Band gap
- Ca5Bi2(NH)2: 0.94 eV
- bismuth disulfide (BiS2): 1.1 eV
- bismuth tetroxide: 2.0 eV
- dibismuth tritelluride (Bi2Te3): 0.15 eV